Experimental results

formula & method & value [K] \\
\hline
GdMnSi (P4/nmm): Curie temperature of ferromagnetic order in GdFeSi, the x = 1 end of GdMn1-xFexSi with all Mn replaced by Fe & experiment & 118 \\
B2Mo (P6/mmm, polycrystal): Superconducting transition temperature (onset of the resistive drop) of AlB2-type MoB2 with 50% of the Mo replaced by Ta & experiment & 2.46 \\
Mn2In2O7 (Fd-3m, powder): Curie-Weiss temperature of pyrochlore In2Mn2O7 (positive means net ferromagnetic Mn-Mn exchange; the sample orders ferromagnetically at 120 K), as quoted from Shimakawa et al. 1999 & experiment & 155 \\
MnSb (P63/mmc): Curie temperature (ferromagnetic order) of bulk NiAs-type MnSb with 70% of the Sb replaced by As; it falls monotonically to this value from 580 K in pure MnSb & experiment & 240 \\
Ca(FeAs)2 (I4/mmm): Antiferromagnetic (spin-density-wave) ordering temperature, on warming, of CaFe2-xNixAs2 with x = 0.027 (1.35% of Fe replaced by Ni); 172 K when undoped & experiment & 128 \\
MgO (Fm-3m, powder): Curie-Weiss temperature of MgO with 3% of Mg replaced by Co, fitted over 200-300 K; negative means net antiferromagnetic coupling between Co moments, and no magnetic order appears down to 2 K (uncertainty 6 K) & experiment & -41 \\
CeRuPO (P4/nmm): Curie temperature (ferromagnetic order) under 0.87 GPa of hydrostatic pressure, down from 14 K at ambient pressure & experiment & 10.16 \\
NiS2 (Pa-3, powder): Antiferromagnetic ordering (Neel) temperature, approximate, of NiS2 with 20% of the Ni replaced by Co; raised from 39.7 K in undoped NiS2 & experiment & 150 \\
GaFe3N (Pm-3m): Magnetic transition temperature of Ga0.91Fe3.09N1.05, the Ga-richest GaFe3N phase, from paramagnetic to a low-temperature state that is not ferromagnetic (earlier described as antiferromagnetic; here linked to 13-atom Fe clusters around Fe on Ga sites) & experiment & 8 \\
Fe2B (I4/mcm): Ferromagnetic Curie temperature of (Fe1-xCox)2B with 35% of the Fe replaced by Co (x = 0.35) & experiment & 930 \\
MnPd3 (I4/mmm): Neel temperature of chemically ordered MnPd3, below which it is antiferromagnetic & experiment & 195 \\
Nb3Sn (Pm-3n, film): Superconducting transition temperature of a Nb3Sn film containing 1.5 at% Ga (replacing Sn), slightly above the 17.8 K of the Ga-free film of the same study & experiment & 18 \\